Laboratory data

[experimental] Ag (Fm-3m): Surface free energy (surface tension) of solid silver, averaged over crystal faces and over 875 to 932 °C, in purified helium; positive is the cost of making surface (1 dyn/cm = 1 mJ/m2, uncertainty 90): value = 1140 dyn/cm